MnFeH4NF6 (Pnc2) by measurement -> unit cell a = 10.53 Å, b = 7.8 Å, c = 12.82 Å, 10.1 Å³ per atom
Na2CO3 (C2/m, 110 K) by measurement -> unit cell 11.4 Å³ per atom